Zinc rhodium oxide (ZnRh₂O₄) is known to have a bandgap of 2.2 eV. CeRh₂ is a metal (Eg = 0 eV). RhSeCl is a semiconductor whose bandgap is 1.4 eV. The bandgap of Rh₂Y₃ is 0 eV, as it is metallic.